For distrontium cuprate, Eg = 1.5 eV.

With a band gap of about 3.8 eV, Cs₃Cu₂I₅ is a wide-gap material.

Another example is CsCuS₆, with a band gap of 2.2 eV.

The valence and conduction bands of SrCuO₂ are separated by 1.42 eV.

CeMg₂Cu₉ is a metallic conductor, and has no band gap.

The accepted value for the band gap of CuIn₅Te₈ is around 0.94 eV.

For RbHfCuS₃, Eg = 1.7 eV.

What is the band gap of CuTeI? It is around 1.4 eV.

Take the band gap of CuIn₅Se₈ to be approximately 1.32 eV.

Take the band gap of copper manganese tin sulfide (Cu₂MnSnS₄) to be around 1.59 eV.